Some typical values of the band gap are 2.04 eV for KBiO₃, 1.7 eV for AgRhO₂, 2.5 eV for Cu₂OSeO₃, 4.25 eV for Pb₂MoO₅, 2.15 eV for LiVCuO₄, 1.32 eV for Ba₃In₂Cu₂Se₂O₅, 4.75 eV for Rb₂Cd(SeO₃)₂, 3.1 eV for Na₂W₄O₁₃, 3.85 eV for NiO and 3.14 eV for SrLa₂Ti₃O₁₀.